The band gap is 0 eV for Ti3Ir, 1.86 eV for LiCu3TiSe4, 3.6 eV for MgTi2O5, 1.02 eV for Cs2TiI6, 0 eV for Ti3GeC2, 3.01 eV for K0.5Bi0.5TiO3, 3.2 eV for Sr3Ti2O7, 0 eV for OsTi, 3.06 eV for Ti0.96Cu0.04O2 and 0.24 eV for TiSiRu2.